Table 9. Bandgap of some solids
Material	E_g (eV)
ZnGa₆Pb₅S₁₅	2.32
PbGa₂S₄	2.38
Pb0.97Ge0.03Se	0.25
dicalcium lead tetraoxide (Ca₂PbO₄)	2.94
Au₂Pb	0
CsPbBr2.7Cl0.3	2.36
Tl₄PbTe₃	0.19
lead hexaferrite	2.3
Pb₂BO₃Br	3.33
Pb0.9Cd0.1I2	2.4